Researchers measured CaMg(CO3)2 (R-3) and found that its elastic constant C44 is 40.5 GPa.

Researchers measured LiI (Fm-3m, 295 K) and found that its elastic constant C44 is 14.15 GPa.

When Ag (Fm-3m, 300 K) is measured, the elastic constant C44 is 46.4 GPa.

Researchers measured AlSb (F-43m) and found that its elastic constant C44 is 40.76 GPa.

Researchers measured Sn (Fd-3m) and found that its elastic constant C44 is 36.2 GPa.

Researchers measured Lu (P63/mmc) and found that its elastic constant C44 is 26.79 GPa.

When Tb (P63/mmc, 295 K) is measured, the elastic constant C44 is 21.4 GPa.

Researchers measured MgZn2 (P63/mmc) and found that its elastic constant C44 is 27.7 GPa.

When BaO (Fm-3m) is measured, the elastic constant C44 is 33.7 GPa.

Researchers measured GaNi3 (Pm-3m) and found that its elastic constant C44 is 107.5 GPa.

When ZnAu (Pm-3m, 0 K) is measured, the elastic constant C44 is 66.6 GPa.

When BiB3O6 (C2, alpha, monoclinic, 300 K) is measured, the elastic constant C44 is 17 GPa.

Researchers measured Cu (Fm-3m, at room temperature, by averaging published measurements, on single crystals) and found that its elastic constant C44 is 75.4 GPa.

When AlNi (Pm-3m) is measured, the elastic constant C44 is 112.1 GPa.

When TmZn (Pm-3m, 300 K) is measured, the elastic constant C44 is 52.2 GPa.

Researchers measured GaN0.99O0.01 (P63mc, doped, wurtzite, 293 K) and found that its elastic constant C44 is 94.4 GPa.